GdMo₆Se₈ is metallic, so its bandgap is 0 eV.

Gadolinium titanate (Gd₂Ti₂O₇) possesses a bandgap of 3.5 eV.

Gd₄Ti(SeO)₄'s bandgap is about 0.38 eV.

Gadolinium(III) sulfide exhibits a bandgap of around 2.55 eV.

The bandgap in GdPdBi amounts to about 0.08 eV.

GdScS₃ is known to have a bandgap of 2.1 eV.